Band gap
- Ba1.812H2.618Br: 3.1 eV
- Cu2BaSnSe2S2: 1.63 eV
- barium thioaluminate (BaAl2S4): 4.1 eV
- BaPd(IO3)4: 1.97 eV
- BaPrCuS3: 2.1 eV
- BT4 (BaTi4O9): 3.7 eV
- barium zirconium trisulfide (BaZrS3): 1.81 eV
- Ba3Zn6(TeO6)(Si2O7)2: 4.4 eV
- BaBiClO2: 3.71 eV
- BaNbO2N: 1.7 eV